With a band gap of approximately 1.87 eV, SnS1.7Se0.3 is a semiconductor. With a band gap of about 0.9 eV, Cu₂HgSnS₄ is a semiconductor.